Experimental results

CaSiSnO5 (C2/c, polycrystal) by measurement -> static permittivity 11.4
La2TiZnO6 (P21/c, polycrystal, 96% dense) by measurement -> static permittivity 34
Gd2MnCoO6 (P21/c, polycrystal) by measurement -> static permittivity 17.8
LiGeBO4 (I-4, polycrystal, 97% dense) by measurement -> static permittivity 6.28
MgCO3 (R-3c, powder) by measurement -> static permittivity 6.61
PbTi0.6Hf0.4O3 (P4mm, 90% dense, 298 K) by measurement -> static permittivity 439
Ca4NdB3O10 (Cm, along c) by measurement -> static permittivity 10.2
SmCrO3 (Pnma, polycrystal) by measurement -> static permittivity 23.7
Ga2O3 (C2/m, along b, by terahertz ellipsometry, on a single crystal) by measurement -> static permittivity 10.6
RbNbO3 (Amm2, powder, 200 K) by measurement -> static permittivity 76
Pb0.66Sn0.34Se (Fm-3m, 300 K) by measurement -> static permittivity 450
Ba3MgNb2O9 (P-3m1) by measurement -> static permittivity 32
PbSn0.55Ti0.45O3 (P4mm, 298 K) by measurement -> static permittivity 1260
ZnV2O6 (C2/m, polycrystal) by measurement -> static permittivity 14.6
BiFeO3 (R3c, rhombohedrally distorted perovskite, 80 K) by measurement -> static permittivity 42
Ba0.4Sr0.6TiO3 (Pm-3m) by measurement -> static permittivity 990
Ca3TaGa3(SiO7)2 (P321, in the basal plane) by measurement -> static permittivity 17.5
AlN (F-43m, film) by measurement -> static permittivity 8.07
SmHfO2N (Pnma) by measurement -> static permittivity 28
CuInS2 (I-42d, 4.2 K) by measurement -> static permittivity 10.2
SrNb2O6 (P21/c, polycrystal, 92% dense, 295 K) by measurement -> static permittivity 28
SrTiO3 (Pm-3m, ceramic, cubic perovskite) by measurement -> static permittivity 338
BaTiO3 (P4mm, along c) by measurement -> static permittivity 127
CrN (Fm-3m, film, 300 K) by measurement -> static permittivity 39.2